Measured properties

Researchers measured W (Im-3m, polycrystal) and found that its bulk modulus is 314.5 GPa.